What is the energy gap of Ba₂AlSbS₅? It is 2.57 eV.

For U₃Sb₄Rh₃, the energy gap is zero.

USb has no energy gap: it is a metal.

LaAgSb₂ has no energy gap: it is a metal.